Cu3PS3Se is known to have a band gap of 2.06 eV. Take the band gap of Ba3Fe2O5Cu2S2 to be approximately 1.03 eV. The band gap in Sr2ZnCu2(SO)2 amounts to 2.7 eV. Consider Sr3Sc2Cu2S2O5, which has a band gap of 3.14 eV. It takes 1.65 eV to lift an electron across the band gap of Cu3HoS3. Rb3Cu8Se6 is a metal ($E_g$ = 0 eV).